Table 2. Band gap of some solids
Material	Eg (eV)
SrSi2O2N2	5.88
La2TiZnO6	3.9
LaLuO3	5.6
LiVCuO4	2.15